Reported measurements

Cr (Im-3m): Integral Gibbs free energy of mixing (entropy of mixing included, so not an enthalpy) of the bcc Cr-Ti solid solution at its extreme, 55 at.% Cr (45 at.% Ti), at about 1650 K; negative favours mixing, though activities deviate positively from Raoult's law by measurement -> value -1.66 kcal/mol
InP (F-43m): Interaction parameter Omega of the disordered InP-GaP solid solution at x = 0.5, with mixing enthalpy = Omega x(1-x) per mole of cation-anion pairs (positive means endothermic); inferred from high-temperature experimental data (uncertainty 1 kcal/mol) by measurement -> value 3 kcal/mol
InP (F-43m): Mixing-enthalpy interaction parameter Omega = dH_mix/[x(1-x)] of disordered zinc-blende In(1-x)Ga(x)P at x = 0.5, per mole of cation-anion pairs, relative to InP and GaP; positive means endothermic mixing. Indirect, from a fit to measured liquidus and solidus lines (first of four quoted experiments) by measurement -> value 3.4 kcal/mol
GeO2 (P42/mnm, powder, 298 K): Enthalpy of transition at 298 K from quartz-type (hexagonal, P3221) to rutile-type (tetragonal) GeO2, H(rutile) minus H(quartz), per mole of GeO2; negative means rutile lies lower (uncertainty 0.34 kcal/mol) by measurement -> value -6.08 kcal/mol